Mn0.55Zn0.45GeN2
Band gap: 2.6 eV

CaSiN₂ (orthorhombic)
Band gap: 4.16 eV